{"formula": "BeO (P63mc): Lattice constant a under 1.1 GPa of hydrostatic pressure (down from 2.6983 Å at ambient pressure)", "source": "measured", "value [A]": 2.6928}
{"formula": "Cs2Ni(PS3)2 (P21/c, P21/n setting): Lattice constant c in the P21/n setting (not the standard P21/c) with all Cs replaced by Rb, in isostructural Rb2NiP2S6 (beta 97.05 deg); down from 7.679 A in Cs2NiP2S6 (beta 93.60 deg)", "source": "measured", "value [A]": 7.491}
{"formula": "MnNiSb (F-43m, film): Out-of-plane lattice constant of a Mn-rich NiMnSb film strained to InP(001), with excess Mn attributed to Mn-on-Ni antisites (roughly 20% of Ni replaced, inferred), expanded from 5.968 A in a near-stoichiometric film on the same substrate", "source": "measured", "value [A]": 6.092}
{"formula": "TiZnO3 (R-3, powder): Shorter of the two (Zn,Mg)-O bond lengths, averaged over Zn and Mg on the shared site, in ilmenite ZnTiO3 with 40% of the Zn replaced by Mg (absolute length; 2.053 A at 20% Mg)", "source": "measured", "value [A]": 2.028}
{"formula": "CaIrO3 (Cmcm, powder): Lattice constant a (Cmcm) under 7.95 GPa at room temperature, down from 3.14341 Å at zero pressure", "source": "measured", "value [A]": 3.1084}
{"formula": "Sr3Ir2O7 (Ccce, film): Lattice constant along the long stacking axis (film normal) under biaxial, not uniaxial, tensile epitaxial strain of about +0.15% in the IrO2 planes (positive is tensile); contracted from the bulk 20.935 A that the source quotes; uncertainty 0.04 A", "source": "measured", "value [A]": 20.81}
{"formula": "CoTe2 (Pnnm): In-plane lattice constant a of bulk CoTe2 in the octahedral 1T structure (CdI2 type, P-3m1) instead of the Pnnm marcasite structure; absolute value, not a difference", "source": "measured", "value [A]": 3.791}
{"formula": "GaN (P63mc, film): Mean Fe-N nearest-neighbour bond length around dilute Fe on the Ga site in wurtzite GaN (about 1e20 Fe per cm3; +/-0.01 A)", "source": "measured", "value [A]": 1.99}
{"formula": "C2H8N2 (P21/c, 296 K): Lattice constant a of 1,2-diaminoethane phase III (a pressure-frozen P21/c polymorph, Z=2, distinct from the ambient-pressure form) under 0.2 GPa at 296 K", "source": "measured", "value [A]": 5.1}
{"formula": "Sn4Au (Ccce, powder): Lattice constant c (the long stacking axis, which is b in Ccce) of AuSn4 refined in the Aea2 structure (space group 41); the value itself, not a change from Ccce. The same powder pattern fitted Aea2 better than Ccce (Rwp 6.76 against 12.1)", "source": "measured", "value [A]": 11.731}
{"formula": "SnO2 (Pa-3, powder): Cubic lattice constant a of pyrite-type (Pa-3) SnO2 held at 27.2 GPa, after laser heating (absolute value; it falls as pressure rises)", "source": "measured", "value [A]": 4.9151}
{"formula": "SbSeI (Pnma): Spacing of the (200) planes (half of lattice constant a) when 25% of the Se in SbSeI is replaced with S; down from 4.354 A in pure SbSeI in the same study", "source": "measured", "value [A]": 4.312}
{"formula": "Al2SiO5 (P-1): Mean Si-O bond length of both tetrahedra in kyanite at 4.56 GPa hydrostatic pressure, down from 1.635 A at ambient pressure", "source": "measured", "value [A]": 1.628}
{"formula": "C22H14 (P-1, powder): Lattice constant a (shortest axis) of pentacene at 4.96 GPa hydrostatic pressure, down from 6.256 A at ambient pressure", "source": "measured", "value [A]": 5.858}
{"formula": "Pd (Fm-3m, 300 K): Cubic lattice constant a of fcc Pd compressed to 95.1 GPa at 300 K (quasi-hydrostatic, KCl medium)", "source": "measured", "value [A]": 3.584}
{"formula": "Si (Fd-3m, film): Nearest-neighbour Bi-Si bond length around substitutional Bi in silicon (uncertainty 0.02 A, coordination number 4.4), for 1/8 monolayer of Bi buried in epitaxial Si", "source": "measured", "value [A]": 2.63}
{"formula": "SnS (Pnma, film): Length of the three short Sb-S bonds of Sb on a Sn site minus the host's Sn-S lengths (2.62 and 2.67 A), at 1.2% Sb; negative means shorter, uncertainty 0.02 A", "source": "measured", "value [A]": -0.15}
{"formula": "MnPd3 (I4/mmm, powder, 295 K): Lattice constant a of paramagnetic MnPd3 at 295 K, above the 200 K Neel temperature (Mn spins disordered, not absent; includes thermal expansion)", "source": "measured", "value [A]": 3.9036}
{"formula": "SiO2 (P3221): Mean Si-O bond length of quartz under a hydrostatic pressure of 61.4 kbar, down from 1.6092 A at 1 atm", "source": "measured", "value [A]": 1.605}
{"formula": "Sb2Te (P-3m1, powder): Stacking-axis length c of Sb2Te-type Sb70Te30 with 5.0 at.% Sn, down from 17.618 A without Sn (the doped cell is slightly sheared and was refined in C2/m)", "source": "measured", "value [A]": 17.509}
{"formula": "CdO (Fm-3m, powder): Magnitude of the quadratic bowing parameter of the cubic lattice constant of Cd1-xCaxO against Ca fraction x; the lattice constant lies below the linear Vegard line between CdO and CaO", "source": "measured", "value [A]": 0.03088}
{"formula": "Pt (Fm-3m): Change of the top interlayer spacing of clean Pt(111) from the bulk spacing, by ion scattering (positive: outward expansion; uncertainty 0.02 A)", "source": "measured", "value [A]": 0.03}
{"formula": "Sr2CrReO6 (Fm-3m, film): Out-of-plane lattice constant c (double-perovskite cell) under about 1.0% compressive (001) biaxial strain, in-plane a = 7.732 A; the nearly unstrained film on SrTiO3 has c = 7.860 A", "source": "measured", "value [A]": 7.926}
{"formula": "Ca2N (R-3m, powder, 295 K): Lattice constant c (hexagonal axes, three layers per cell) of layered R-3m Ca2N compressed to 0.8 GPa at room temperature (the value itself, not a change)", "source": "measured", "value [A]": 18.76}